| composition | unit cell, experimental |
|---|---|
| C12H11Cl3CoN6 (P-1, 100 K) | a = 6.717 Å, b = 9.674 Å, c = 12.513 Å |
| Fe2Mo3O8 (P63mc, 300 K) | a = 5.782 Å, c = 10.07 Å |
| Zn2AsHO5 (Pnnm) | a = 8.343 Å, b = 8.566 Å, c = 6.077 Å |
| AgAuF4 (I4/mcm, powder) | a = 5.791 Å, c = 10.817 Å |
| Tl2TeBr6 (P4/mnc, powder) | a = 7.468 Å |
| PrPd2P2 (I4/mmm, powder) | a = 4.14 Å, c = 9.88 Å |
| CeAlSi0.6Ge0.4 (I41md) | a = 4.263 Å, c = 14.618 Å |
| SrH7C2PO8 (P21/c, 298 K) | 9.66 Å³ per atom |
| Bi2Te (P-3m1, powder) | a = 4.465 Å |
| LaSI (Pbca, powder, 293 K) | c = 7.371 Å |
| BaCoO2 (P3121) | a = 5.85 Å, c = 6.73 Å, 16.62 Å³ per atom |
| H4C2O (P21/c, 100 K) | 8.99 Å³ per atom |
| SbSI (Pnma, nanostructure, 298 K) | b = 4.14 Å, c = 10.17 Å |
| TbCuZnAs2 (P-3m1) | a = 4.113 Å, c = 6.704 Å |
| CeZn5 (P6/mmm) | a = 5.416 Å, c = 4.265 Å, 18.06 Å³ per atom |
| Sr3LaTa3O12 (R-3m) | a = 5.654 Å, c = 27.245 Å |
| K2FeNiC6N6 (Fm-3m) | a = 9.96 Å, 15.44 Å³ per atom |
| Ti0.97Si0.03N (Fm-3m, film) | a = 4.236 Å |
| MgSiO3 (Pnma) | a = 4.929 Å |
| Sr3P2O8 (R-3m) | a = 5.378 Å, c = 19.754 Å, 12.69 Å³ per atom |
| BiSBr0.851Cl0.149 (Pnma) | a = 8.099 Å, b = 4.049 Å, c = 9.85 Å |
| EuCd2As2 (P-3m1, powder, trigonal P-3m1) | a = 4.441 Å, c = 7.329 Å |
| C19H20Cl3N3OS (P-1, 173 K) | 11.05 Å³ per atom |
| TlCrO3 (Pnma, powder, 293 K) | a = 5.403 Å, b = 7.647 Å, c = 5.302 Å |